Table 9. Band gap of some solids
Material	$E_g$ (eV)
YbVO₄	3.79
YbV₂BiO₈	2.6